Table 8. Forbidden gap of some solids
Material	Eg (eV)
BaMgF4	9.5
BiOF	3.6
Zn2NF	2.8
NaF	11.5
CdF2	8.0
LiBaF3	9.8